The accepted value for the gap of Sc2O3 is 6.0 eV.

LiNiO2 has a gap of 0.4 eV.

CdO ($E_g$ = 0.84 eV) is a semiconductor.

Al0.2Ga1.8O3 is known to have a gap of 4.79 eV.

Li2B4O7 ($E_g$ = 10.1 eV) is an insulator.

ZnMoO4 has a gap of 3.22 eV.